C16H22Cl6F2N2Sn possesses a gap of about 4.24 eV.

The gap in LiH3(SeO3)2 amounts to around 4.9 eV.

With a gap of 1.36 eV, (NH4)2PtI6 is a semiconductor.

C20H6F12N2S2 possesses a gap of 2.91 eV.